The band gap is 4.0 eV in Sr₂Sb₂O₇, against 3.65 eV in La₂MoO₆.

Take the band gap of Cs4HgSe4HO0.5 to be 1.7 eV.

The band gap of Sr0.95Ti0.95Cu0.05O3 is around 3.27 eV.